Measured properties

In the laboratory, Ni (Fm-3m, surface, fcc) shows a work function of 5.2 eV. According to lab measurements, W (Im-3m, surface, (110) face, bcc) has a work function of 5.2 eV. In the laboratory, NiTe2 (P-3m1, film, 3 layers, (0001) face) shows a work function of 4.7 eV. In the laboratory, In4Se3 (Pnnm, (100) face) shows a work function of 4.3 eV. According to lab measurements, Bi2Se3 (R-3m, surface, (001) face) has a work function of 5.5 eV. In the laboratory, Ag (Fm-3m, surface, fcc polycrystalline) shows a work function of 4.4 eV. In the laboratory, Pt (Fm-3m, surface, fcc) shows a work function of 5.6 eV. According to lab measurements, K (Im-3m) has a work function of 2.3 eV. According to lab measurements, Zr (P63/mmc, surface) has a work function of 4 eV.